Laboratory data

formula & method & value [eV/GPa] \\
\hline
KI (Fm-3m): Pressure coefficient of the 1s exciton energy of rock-salt KI under hydrostatic pressure (positive: the exciton moves to higher energy on compression) & experiment & 0.16 \\
KI (Fm-3m): Pressure coefficient of the self-trapped exciton's sigma luminescence band in rock-salt KI, under hydrostatic pressure up to 1.44 GPa (positive: the emission moves to higher energy on compression) & experiment & 0.43 \\